Laboratory data

Task: give the experimental result for LaFe4P12 (Im-3, roughly).
Answer: superconducting temperature 4.1 K

Q: What superconducting temperature has been measured for Ag2F (P-3m1)?
A: 0.066 K.

Q: What superconducting temperature has been measured for ZrNi2Ga (Fm-3m, from the electrical resistance, on a polycrystal)?
A: 2.87 K.

Task: give the experimental result for CuS (Cmcm).
Answer: superconducting temperature 1.6 K

Task: give the experimental result for CeNi2B2C (I4/mmm, roughly).
Answer: superconducting temperature 0.1 K

Q: What superconducting temperature has been measured for NaAlSi (P4/nmm, from the heat capacity, on a single crystal)?
A: 6.8 K.

Task: give the experimental result for Nb2PdS5 (C2/m, by heat capacity, on a polycrystal).
Answer: superconducting temperature 6 K

Task: give the experimental result for LaRu2P2 (I4/mmm, by magnetisation measurements, on single crystals).
Answer: superconducting temperature 4.1 K